Laboratory data

- NbSi2 (P6422, polycrystal): Solubility limit of Cr in place of Nb in C40 NbSi2 annealed at 1300 °C, in mol% of all atoms (7.8 mol% is about 23% of the Nb sites). The unit-cell volume falls as Cr is added up to this amount; beyond it a separate CrSi2 phase forms and the volume stays constant: value (experimental) 7.8 mol% Cr (of all atoms)